Reported measurements

composition	value (measured) [degrees/GPa]
LaFeAsO (P4/nmm, powder, 295 K): Pressure slope of the As–Fe–As angle of the FeAs4 tetrahedron (the angle bisected by the c axis) at room temperature, up to about 8 GPa; positive means the angle widens under compression	0.049